For Na2HC3N3O3, $E_g$ = 5.06 eV.

The band gap in Ba1.812H2.618Br amounts to approximately 3.1 eV.

Consider RbH, which has a band gap of about 4.91 eV.

Consider Ni(HO)2, which has a band gap of 3.5 eV.

The band gap of AlH3 (3.72 eV) is narrower than that of KH3(SeO3)2 (4.88 eV).